E_g(LiCu3TiTe4) = 1.34 eV. ZnGa2Te4 possesses a band gap of 1.35 eV. What is the band gap of CuTlTe2? It is 0.9 eV. BiTeBr's band gap is around 0.62 eV. Going from PbSe0.5Te0.5 to In8S2.82Te12.18, the band gap rises from 0.3 eV to 1.12 eV.